Table 7. Energy gap of some solids
Material	$E_g$ (eV)
Al23O27N5	6.2
YTaN2O	2.1
C8H6Cl2N2	3.8
NdHfO2N	3.4
NaH4C3N3O4	5.06
Ti3N4	0.93
Ba2N	0
C16H24Br2Cl2CuN2	2.09
C18H42Bi2I9N3	2.02
NaNO2	3.14